Sr2ZnGe2O7 exhibits a gap of about 4.31 eV. Cu2ZnSn0.1Ge0.9S4 is characterized by a gap of around 2.2 eV.